Fe12P7Tb2 (P-6, give or take 0.5, of the Tb moments, by magnetometry and neutron diffraction, on a powder, for Tb) was studied experimentally, and its Néel temperature equals 4.5 K.
ErSi2Ni (Cmcm, of the Er moments, by magnetic measurements, on a polycrystal, for Er) was studied experimentally, and its Néel temperature equals 3 K.
NdGaO3 (Pnma) was studied experimentally, and its Néel temperature equals 0.97 K.
CoAl2O4 (Fd-3m, with about 6% of the Co swapped with Al, by NMR and neutron diffraction, on a powder) was studied experimentally, and its Néel temperature equals 9.8 K.
Al8Fe4Gd (I4/mmm, roughly, of the Fe moments, with a slight iron deficiency, which lowers it, by resistivity and magnetisation, on a single crystal, for Fe) was studied experimentally, and its Néel temperature equals 155 K.
As measured, EuTe (Fm-3m, by ultrasonic attenuation, on a single crystal) is found to have a Néel temperature of 9.6 K.
As measured, Ba2IrO4 (I4/mmm, by resonant magnetic x-ray scattering, on a single crystal) is found to have a Néel temperature of 243 K.
SrYb2O4 (Pnma, roughly, by neutron scattering, on a single crystal) was studied experimentally, and its Néel temperature equals 0.9 K.